BMo₂ has no gap: it is a metal. Mo₃P has no gap: it is a metal.